Table 4. Gap of some solids
Material	E_g (eV)
SnO2	3.6
Bi2BrIO2	1.86
Ag2Nb4O11	3.1
RbPb2Nb3O10	2.6
Tb2O3	3.8
TbCrO3	3.27